UPd₂In is a metal, with no band gap. The band gap of UPt is 0 eV, as it is metallic. It takes 2.4 eV to lift an electron across the band gap of CdTm₂S₄. The band gap in ZnTm₂S₄ amounts to 3.6 eV. Thulium chromite (TmCrO₃) has a band gap of approximately 3.29 eV. Thulium oxide ($E_g$ = 5.4 eV) is an insulator. $E_g$(TmV₂BiO₈) = 2.61 eV. Thulium sesquisulfide (Tm₂S₃) has a band gap of 2.43 eV. TmIn₃ has a band gap of 0 eV. It is a metal. For Tl₄GeSe₄, $E_g$ = 1.6 eV.